Eg(ZnS) = 3.67 eV. With a band gap of about 1.7 eV, SrZn2P2 is a semiconductor.